PrAg2In is a metal (Eg = 0 eV).

Another example is AgIn5Te8 (alloy), with a forbidden gap of 0.99 eV.

The accepted value for the forbidden gap of AgGa0.5In0.5Se2 is about 1.4 eV.

For CuIn5Te8, the forbidden gap is around 0.94 eV.

Na3InP2 has a forbidden gap of around 1.37 eV.

Ga0.2In0.8Sb has a 0.23 eV forbidden gap.